Experimental results

When AlGa2N3 (P63mc, photoluminescence peak) is measured, the band gap is 4.09 eV.